Band gap
- BaTaO2N: 1.8 eV
- Ba2Mn2Sb2O: 0.59 eV